Band gap
- Rb₃Na(MoO₄)₂: 4.84 eV
- Na₂La₂Ti₃O₁₀: 3.5 eV